Experimental results

compound	unit cell (experimental)
Mg0.997Al1.998Cr0.002Zn0.003O4 (Fd-3m)	a = 8.089 Å
KMn3Ge2O9 (P63/mmc, hexagonal, kagome lattice of Mn3+)	a = 5.833 Å, c = 13.711 Å